Going from Tl4PbSe3 to V2PbO6, the band gap rises from 0.34 eV to 2.6 eV.

Pb0.88Ge0.12Se (Eg = 0.28 eV) is a narrow-gap material.

Eg(RbPbCO3F) = 4.1 eV.